GdPt₃Si
Forbidden gap: 0 eV

KGd(WO₄)₂
Forbidden gap: 4.3 eV